TlFeTe2 is known to have a band gap of 0.42 eV. Cd0.277Hg0.723Te is a narrow-gap material. Its band gap is 0.2 eV. The valence and conduction bands of samarium(III) telluride (Sm2Te3) are separated by 0.7 eV. It takes 1.16 eV to lift an electron across the band gap of Cd3In2Te6.